Another example is Sr₃MgSi₂O₈, with a band gap of approximately 5.96 eV. The conduction band of ZrSiO₄ lies 6.5 eV above its valence band.